Table 6. Band-gap energy of some solids
Material	Eg (eV)
Sr1.31Pb0.69GeSe4	1.65
HgEuGeSe4	1.97